| formula | unit cell, measured |
|---|---|
| Pb2VOF6 (C2/c, 100 K) | a = 5.67 Å, b = 15.79 Å, c = 13 Å |
| BaSnF4O0.08 (Fm-3m) | a = 6.2 Å |
| Gd5Pt2In4 (Pbam, polycrystal, 295 K) | c = 3.68 Å |
| Ba2HfF8 (Pnma, 301 K) | b = 5.61 Å |